PbHg3Ti4O12
Band gap: 2.12 eV

Bi5O7I
Band gap: 2.59 eV